The valence and conduction bands of Sm₂CuO₄ are separated by about 1.2 eV.

Ag₂SrSiS₄'s band gap is 2.08 eV.

Mn0.47Zn0.53SiN2 is a wide-gap material with a band gap of approximately 3.8 eV.

The band gap of CePt₃Si is 0 eV, as it is metallic.